FeGa2.466Al0.534 (Eg = 0.35 eV) is a narrow-gap material. Another example is Al2(FeSi)3, with a band gap of 0.18 eV. YbFe4P12 has no band gap: it is a metal. The band gap of ferric vanadate (FeVO4) is approximately 2.1 eV. Bi3Fe is metallic, so its band gap is 0 eV. How wide is the band gap in UFe4P12? It's about 0.05 eV.